It takes 1.95 eV to lift an electron across the energy gap of TlGaSnSe4. GaTe0.65Se0.35 is a semiconductor with an energy gap of approximately 1.8 eV. Cu0.635Ga0.62Ge0.375S2 is known to have an energy gap of 2.29 eV. CePd2Ga is metallic, so its energy gap is 0 eV. Consider In0.82Ga0.18As, which has an energy gap of 0.54 eV. Ga2.25As0.75Se2.25 ($E_g$ = 1.7 eV) is a semiconductor.